E_g(SiHO0.14) = 2.47 eV.

CePtSi is metallic, so its band gap is 0 eV.

Silicon and Ce4Si3S12 have band gaps of 1.12 and 2.38 eV, respectively.

Take the band gap of SrZnSiSe4 to be about 1.93 eV.

Consider silicon monoarsenide, which has a band gap of about 1.45 eV.

What is the band gap of Li2IrSi3? It has none, as it is a metal.

Si2Al4O4N4 is a wide-gap material whose band gap is approximately 5.0 eV.

The conduction band of Ba3Si6O12N2 lies 5.25 eV above its valence band.

Titanium silicon carbide (Ti3SiC2) has no band gap: it is a metal.